AlTh₂ has a band gap of 0 eV. It is a metal.

The conduction band of AgAlP₂Se₆ lies around 2.42 eV above its valence band.

The accepted value for the band gap of ytterbium orthoaluminate (YbAlO₃) is 5.0 eV.

The accepted value for the band gap of CeFe₂Al₁₀ is approximately 0.06 eV.

TiNi₂Al is a metal, with no band gap.

How wide is the band gap in copper aluminum diselenide (CuAlSe₂)? It's about 2.67 eV.

Cu₃Al₂ is metallic, so its band gap is 0 eV.

Al0.25Ga0.25In0.5P has a 2.25 eV band gap.

NaAl(MoO₄)₂ has a wider band gap (4.5 eV) than Al0.9In1.1Se3 (2.3 eV).